## Mn0.95Fe0.05NiGe (P63/mmc, 300 K)
Measured results
unit cell: a = 4.081 Å, c = 5.391 Å

## PbZr0.525Ti0.475O3 (P4mm)
Measured results
unit cell: a = 4.045 Å, c = 4.138 Å

## C8H6O4S2W (P-1, 100 K)
Measured results
unit cell: 13.60 Å³ per atom

## EuRh2Si2 (I4/mmm, powder, 300 K)
Measured results
unit cell: a = 4.091 Å, c = 10.225 Å

## SmCrO3 (Pm-3m)
Measured results
unit cell: a = 3.86 Å, 11.50 Å³ per atom

## Ba2Na2US4O2 (P-1, 100 K)
Measured results
unit cell: 22.92 Å³ per atom

## CuAg3S2 (I41/amd)
Measured results
unit cell: a = 8.671 Å, c = 11.757 Å, 18.41 Å³ per atom

## Ca3In2Si3O12 (Ia-3d)
Measured results
unit cell: a = 12.34 Å, 11.74 Å³ per atom

## Cs6Cl4O (R-3c)
Measured results
unit cell: a = 13.247 Å, c = 16.58 Å, 38.18 Å³ per atom

## NdSbTe (P4/nmm)
Measured results
unit cell: a = 4.312 Å, c = 9.371 Å

## ScIr2 (Fd-3m)
Measured results
unit cell: a = 7.348 Å, 16.53 Å³ per atom

## SrCuAs (P63/mmc)
Measured results
unit cell: c = 8.452 Å

## Ta7Fe3B8 (P6/mmm, powder, hexagonal Nb7Fe3B8 type)
Measured results
unit cell: a = 8.279 Å, c = 3.293 Å

## CeRhIn5 (P4/mmm)
Measured results
unit cell: a = 4.652 Å, c = 7.542 Å

## Ca2Pd3Ga (R-3m)
Measured results
unit cell: a = 5.633 Å

## V2Co3O8 (Cmce)
Measured results
unit cell: a = 6.03 Å, b = 11.486 Å, c = 8.312 Å, 11.07 Å³ per atom